Going from MnCu₂GeSe₄ to Mn₃TeO₆, the band gap rises from 1.48 eV to 2.6 eV.

UMn₂ has no band gap: it is a metal.

Consider Pr0.5Sr0.5MnO3, which has a band gap of 0.3 eV.

How wide is the band gap in Li₂MnO₃? It's around 2.17 eV.

What is the band gap of MnP? It has none, as it is a metal.

With a band gap of approximately 0.4 eV, Yb(MnSb)₂ is a narrow-gap material.

What is the band gap of NiMn? It has none, as it is a metal.

Mn₂O₃ exhibits a band gap of 0.45 eV.

What is the band gap of Co₂MnSi? It has none, as it is a metal.